indium(III) nitride
Energy gap: 0.7 eV

Hg₅In₂Te₈
Energy gap: 0.7 eV

CdGaInS₄
Energy gap: 2.58 eV

In0.821Ga0.179As
Energy gap: 0.54 eV